Laboratory data

| formula | value [K/GPa], measured |
|---|---|
| Sb7Mo3 (Im-3m): Approximate rate at which hydrostatic pressure lowers the cubic-to-tetragonal structural transition temperature of Mo3Sb7 (53 K at ambient pressure), up to about 12 GPa; given as -dTs/dP, so positive means the transition temperature falls | 2.5 |